For YMo₆Se₈, the energy gap is zero.

Mo0.91W0.09Te2 is known to have an energy gap of approximately 0.98 eV.

E_g(Sr₂ZnMoO₆) = 2.7 eV.

ZnMoO₄ is a wide-gap material whose energy gap is around 3.22 eV.

The energy gap of MoP is 0 eV, as it is metallic.

CsMoO₃(IO₃) possesses an energy gap of around 3.1 eV.

Ag₂Mo₂O₇ possesses an energy gap of 2.63 eV.

MoB₂ is a metal, with no energy gap.

Fe₂Mo₃O₈ is a semiconductor. Its energy gap is 1.0 eV.

MoTe₂ exhibits an energy gap of 1.0 eV.